Consider silver oxide (Ag2O), which has an energy gap of around 1.2 eV.

The energy gap of FeAgO2 is 1.82 eV.